Experimental results

When LaNi5 (P6/mmm) is measured, the unit cell is a = 5.014 Å.